Bandgap
- Pb3.0SBr1.2I2.8: 2.26 eV
- AuPb3: 0 eV